Tungsten diboride (WB2) is a metal (E_g = 0 eV). What is the band gap of copper tungsten sulfide (Cu2WS4)? It is approximately 2.1 eV. For sodium tetratungstate, the band gap is around 3.1 eV. Tungsten(IV) selenide is a semiconductor whose band gap is 1.2 eV.